Ge0.969Ga0.026Mo0.005O2
Energy gap: 4.6 eV

YMo6Se8
Energy gap: 0 eV

cesium molybdenyl iodate (CsMoO3(IO3))
Energy gap: 3.1 eV

disilver dimolybdate (Ag2Mo2O7)
Energy gap: 2.63 eV